Laboratory data

- Ba2YCu3O7 (Pmmm): Approximate solubility limit of indium in YBa2Cu3O7 synthesized near 940 °C, in In atoms per 100 formula units; at these small amounts the In is found to replace mainly Y rather than Cu: value (experimental) 3 % In per formula unit